Measured properties

## Mn(GaSe2)2 (I-4, 300 K): Mode Grüneisen parameter (-dln ω/dln V) at 300 K of the B Raman mode numbered 13 of the 13 between 60 and 300 cm-1; for a change of volume (hydrostatic, not biaxial strain); positive means the mode stiffens on compression
Experimental results
value: 0.65 dimensionless

## K (Im-3m, 298 K): Thermodynamic Grüneisen parameter of bcc K at 298 K under 10 kbar of hydrostatic pressure (V/V0 = 0.820); down from 1.27 at zero pressure
Experimental results
value: 0.92 dimensionless